formula	unit cell (measured)
SrVHO2 (P4/mmm, powder)	a = 3.933 Å, c = 3.667 Å